Reported measurements

[lab-measured] Cs3GdS3O12 (Cc): unit cell = 17.62 Å³ per atom
[lab-measured] Al0.219Ga0.781As (F-43m, 293 K): unit cell = a = 5.655 Å